Values from experiment

- Os (P63/mmc, powder, 300 K): Slope of the axial ratio c/a with hydrostatic pressure, d(c/a)/dP, from a linear fit over 25 to 75 GPa at room temperature (intercept 1.58071); positive means c/a rises on compression: value (lab-measured) 8.6535 1e-5 1/GPa